Band-gap energy
- barium triselenide: 1.6 eV
- BaCu3InS4: 2.02 eV